UPb3 is a metallic conductor, and has no bandgap. For U2RhIn8, the bandgap is zero. UIr2Zn20 is a metal ($E_g$ = 0 eV). With a bandgap of 2.3 eV, UO3 is a semiconductor. UAsSe is a metal, with no bandgap. AlNiU has no bandgap: it is a metal. UAu2Si2 has no bandgap: it is a metal. As4U3 is metallic, so its bandgap is 0 eV. UCoSn has no bandgap: it is a metal. UNi2Si2 has a bandgap of 0 eV. It is a metal.